Some typical values of the band-gap energy are 0.38 eV for Ge0.825Sn0.175 and 1.16 eV for GeSe.